For Bi2O2(BO2(OH)), the forbidden gap is approximately 2.85 eV.

Chromium diboride is a metal (E_g = 0 eV).

For Bi2ZnOB2O6, the forbidden gap is around 3.03 eV.

Dimanganese boride is a metal (E_g = 0 eV).

Hafnium diboride (HfB2) is metallic, so its forbidden gap is 0 eV.

LuNiBC is a metal (E_g = 0 eV).

The forbidden gap of YCrB4 is approximately 0.2 eV.

ThNi2B2C has no forbidden gap: it is a metal.

E_g(RbBe2BO3F2) = 8.18 eV.

Calcium hexaboride (CaB6) is characterized by a forbidden gap of 1.0 eV.